Some typical values of the band-gap energy are 0 eV for Y2Rh3Sn5 and 0.16 eV for Pb0.94Sn0.06Se0.94Te0.06.